[measured] MoS2 (P63/mmc, in the basal plane, 295 K): thermal conductivity = 105 W/(m K)